Values from experiment

Experiments find that Eu (Im-3m) has a Debye temperature of 118 K.

Experiments find that ReMo4 (Im-3m, calorimetric) has a Debye temperature of 420.7 K.